Some typical values of the band gap are 2.78 eV for Cd₂BiVO₆, 3.1 eV for RbVO₃, 0 eV for ScV₆Sn₆, 0 eV for IrV₂, 1.6 eV for VMoO₅ and 0 eV for YV₂Al₂₀.